The conduction band of SnS0.1Se0.9 lies about 0.86 eV above its valence band. Ta₃PbS₆ is a metallic conductor, and has no forbidden gap.